Measured properties

Experiments find that USb (Fm-3m, give or take 1, at 65 K, by nuclear resonant forward scattering, for Sb) has a hyperfine field of 14 T.

Experiments find that GdFeO3 (Pnma, at 10 K, by Mössbauer spectroscopy, on a powder, for Fe) has a hyperfine field of 55 T.

Experiments find that EuIrGe3 (I4mm, at 4.2 K, by Mössbauer spectroscopy, for Eu) has a hyperfine field of 29 T.

Experiments find that YbP (Fm-3m, by Mössbauer spectroscopy, for Yb) has a hyperfine field of 93 T.